Experimental results

Mn3.07Ge0.93 (P63/mmc) | measured | unit cell a = 5.332 Å, c = 4.306 Å
ErCuSi (P63/mmc) | measured | unit cell a = 4.129 Å, c = 7.299 Å